Lithium phosphate (Li₃PO₄) is an insulator. Its band gap is 8.0 eV. For LiNb0.55Ta0.45O3, the band gap is around 3.97 eV.